For Ca2SnS4, E_g = 2.32 eV.

LaFS0.51Se0.49 has a 2.35 eV bandgap.